With a band gap of around 1.54 eV, iron silicon sulfide (Fe2SiS4) is a semiconductor.

FeGa2.634Al0.366 exhibits a band gap of around 0.4 eV.

Take the band gap of iron diarsenide (FeAs2) to be around 0.2 eV.

Diiron arsenide has no band gap: it is a metal.

The band gap of iron diphosphide (FeP2) is around 0.37 eV.

LaFe4As12 has a band gap of 0 eV. It is a metal.